Table 6. Band-gap energy of some solids
Material	E_g (eV)
Na0.2K0.8AsSe2	2.07
K₃Ta₂S₁₁	2.21